Table 2. Bandgap of some solids
Material	E_g (eV)
Sr2CoGe2S6O	2.77
KH2PO4	7.0
Nd4Se3O4	1.87
ScNb(PbO3)2	3.2
Bi(BO2)3	4.55
NaInO2	3.9